Bandgap
- La2Sn2O7: 4.5 eV
- LaVO4: 3.5 eV
- LaTaON2: 2.0 eV
- LaGaO3: 4.4 eV